Table 8. Band gap of some solids
Material	Eg (eV)
LiSn	0
Li2CoSnS4	2.42
LiMgBi	0.4
LiYF4	10.3
LiLaMgWO6	3.7
LiF	13.7
Li4MgGe2S7	4.12
Li0.5Zn0.5Ge1.5Ga0.5N3	3.27
LiGaSe2	3.57
Li2GeTeO6	4.65